Sb4Br2O5 has a 3.4 eV gap. ZnMoO4 is known to have a gap of 3.22 eV.